How wide is the band gap in Cs3Bi2Br6.75Cl2.25? It's approximately 2.67 eV. Caesium bismuth bromide (Cs3Bi2Br9)'s band gap is 2.54 eV. With a band gap of 2.48 eV, Rb3Sb2Br9 is a semiconductor. Nickelous bromide is a wide-gap material. Its band gap is 3.5 eV. CsPbBr2.7Cl0.3 possesses a band gap of 2.36 eV. CsSnBr2Cl is a semiconductor whose band gap is 2.1 eV. CuAlBr3Cl and magnesium dibromide have band gaps of 4.39 and 8.2 eV, respectively. Rb2CuCl2Br2 is characterized by a band gap of 1.88 eV. Consider BaBrI, which has a band gap of around 5.58 eV.